Sm2Mn3Sb4S12 possesses a band gap of around 1.5 eV.

CsDyZnS3 is a wide-gap material whose band gap is 3.84 eV.

SnC2(SN)2 is a wide-gap material with a band gap of 3.37 eV.

Ba3Fe2O5Cu2S2 is known to have a band gap of approximately 1.03 eV.